What is the forbidden gap of NiB? It has none, as it is a metal. B2Ir3Th is a metallic conductor, and has no forbidden gap. HoNi2B2C is metallic, so its forbidden gap is 0 eV. Re2B is metallic, so its forbidden gap is 0 eV. The forbidden gap of MgAlB4 is 0 eV, as it is metallic. BTa2 is metallic, so its forbidden gap is 0 eV. What is the forbidden gap of Co3B? It has none, as it is a metal. Ga0.995B0.005Se possesses a forbidden gap of around 1.96 eV. Consider Fe2B2O5, which has a forbidden gap of about 3.6 eV. For B2O3, the forbidden gap is 9.0 eV.